Band-gap energy
- Pb2P2Se6: 1.88 eV
- LaZnPO: 1.5 eV
- EuMn2P2: 0.68 eV
- As0.7P0.3: 0.28 eV
- PdPAs: 0.45 eV
- In3As1.989P1.011: 0.7 eV